What is the band gap of LaPt₂Ge₂? It has none, as it is a metal. It takes 0.95 eV to lift an electron across the band gap of PtS₂. Pt has a band gap of 0 eV. It is a metal. Pt₃In₂ is a metal ($E_g$ = 0 eV). NdPt₃Si has a band gap of 0 eV. It is a metal. ScPt₂ has no band gap: it is a metal.